Laboratory data

formula	Sommerfeld coefficient (experimental) [mJ/(mol K²)]
Ir (Fm-3m, from 1.2 to 20 K, from the heat capacity)	3.1
Nb3Ga (Pm-3n, give or take 8, by heat capacity)	46
CeIr2B2 (Fddd, in the ferromagnetic state, from 0.4 to 4.5 K, from the specific heat, on a polycrystal)	73
TiBe2 (Fd-3m, from the specific heat)	42
UTeO (P4/nmm, roughly, at a low temperature, from the heat capacity, on a single crystal)	6
UN (Fm-3m)	50
La3(B3Ru4)2 (Fmmm, from 1.92 to 10 K, from the heat capacity, on a polycrystal)	49
UIrGe (Pnma, in the antiferromagnetic state)	16
YGeAu (P63mc, down to 0.5 K, from the heat capacity, on a single crystal)	0.66